| Material | Eg (eV) |
|---|---|
| CuSm3GeS7 | 2.29 |
| La5Cu6O4S7 | 2.0 |